SrPdGe₃ is a metallic conductor, and has no forbidden gap.

How wide is the forbidden gap in SrAl₂O₄? It's 6.5 eV.

The forbidden gap of Sr₃AlSb₃ (0.7 eV) is narrower than that of SrScCuS₃ (2.24 eV).

The valence and conduction bands of SrSnO₃ are separated by 4.16 eV.

For SrCrO₄, the forbidden gap is 2.44 eV.

BaSrZnWO₆ is known to have a forbidden gap of 3.5 eV.

The conduction band of Sr₂WO₅ lies 4.0 eV above its valence band.

What is the forbidden gap of SrIr₂? It has none, as it is a metal.

Cu₂SrGeS₄ possesses a forbidden gap of around 2.8 eV.